Laboratory data

composition	unit cell (experimental)
C30H12O4 (P-1, 100 K)	a = 8.91 Å, b = 9.404 Å, c = 11.968 Å
Sr0.99Eu0.01AlSiN3 (Cmc21)	a = 9.843 Å, b = 5.76 Å, c = 5.177 Å